FeAsS is a semiconductor with an energy gap of about 0.78 eV. The energy gap of As₂Se₃ is 2.1 eV. The energy gap in RuAsS amounts to 1.2 eV. The valence and conduction bands of As0.19P0.81 are separated by around 0.2 eV. OsAs₂ possesses an energy gap of 0.9 eV. Fe₂As is metallic, so its energy gap is 0 eV.